Values from experiment

## EuZnGe (P63/mmc, at a low temperature, by magnetic susceptibility, on a single crystal)
Measured results
direction of the moments: in the basal plane

## CeAgSb2 (P4/nmm, at 2 K, by magnetisation, on a single crystal)
Measured results
direction of the moments: along c

## Dy (P63/mmc)
Measured results
direction of the moments: in the basal plane

## BaFe12O19 (P63/mmc, at room temperature, by magnetometry, on a film)
Measured results
direction of the moments: along c

## LiMnO2 (Pmmn, at 11 K, by neutron diffraction, on a powder)
Measured results
direction of the moments: along the 4.6 Å axis

## B4NdRh4 (P42/nmc, of the Nd moments, by neutron diffraction, for Nd)
Measured results
direction of the moments: along c

## EuCu5 (P6/mmm, at 2 K, by magnetisation measurements, on a single crystal)
Measured results
direction of the moments: along c

## Cr3H6KO14S2 (R-3m, with a slight canting out of it, at 1.8 K, by neutron diffraction, on a deuterated powder)
Measured results
direction of the moments: in the basal plane

## MnGaGe (P4/nmm)
Measured results
direction of the moments: along c

## Yb(FeGe)6 (P6/mmm, of the Fe moments, at 4 K, by neutron diffraction, on a single crystal, for Fe)
Measured results
direction of the moments: along a

## Ag2FeKO8V2 (P-3, at 1.5 K, by neutron diffraction, on a powder)
Measured results
direction of the moments: in the basal plane

## NiO (Fm-3m)
Measured results
direction of the moments: along [11-2]